Measured properties

## C (P63/mmc, 298.15 K)
Experimental results
standard entropy: 5.7 J/(mol K)

## BaCeO3 (Pnma, polycrystal, 298.15 K)
Experimental results
standard entropy: 146 J/(mol K)